Table 6. Energy gap of some solids
Material	E_g (eV)
Ba1.764H2.529I	3.1
caesium triiodide	1.79